LaFe4P12 is metallic, so its gap is 0 eV. The conduction band of LaFe0.5Mo0.5O3 lies about 2.03 eV above its valence band. La5Ti2CuS5O7 possesses a gap of 1.9 eV. LaGdCuO4's gap is approximately 1.8 eV. For lanthanum vanadite (LaVO3), Eg = 1.1 eV. With a gap of 2.12 eV, CsZnLaTe3 is a semiconductor.